formula & method & unit cell \\
\hline
ZnCl2 (I-42d, powder) & experiment & a = 5.4 Å, c = 10.33 Å \\